Another example is (Al0.17Ga0.83)2O3, with a forbidden gap of 4.98 eV.

ScPO₄ is an insulator with a forbidden gap of 7.2 eV.